Cu₇GeSe₅I and Li₂MnSnSe₄ have bandgaps of 1.37 and 2.03 eV, respectively.

Pb0.91Ge0.09Se has a 0.28 eV bandgap.

SrCdGeSe₄ has a bandgap of around 1.9 eV.

Zinc aluminum selenide (ZnAl₂Se₄) is known to have a bandgap of around 3.5 eV.

Another example is Ba2As1.25Bi0.75Se5, with a bandgap of 1.37 eV.

How wide is the bandgap in Cu₂EuGeSe₄? It's approximately 1.74 eV.

Copper indium selenide (CuInSe₂)'s bandgap is 1.02 eV.

How wide is the bandgap in Ho₄O₄Se₃? It's approximately 1.34 eV.

It takes about 1.99 eV to lift an electron across the bandgap of Zn0.33Cd0.67Se.